Values from experiment

Experiments find that ZnO (P63mc) has an electron mass of 0.24 mₑ.